Reported measurements

composition, source, highest zone-centre phonon [cm⁻¹]
"Rb3TaO8 (I-42m, powder)", measured, 831
"Ta2NiS5 (Cmcm, orthorhombic layered)", measured, 392.6
Hg(SCN)2 (C2/m), measured, 2112
NaFeAs (P4/nmm), measured, 281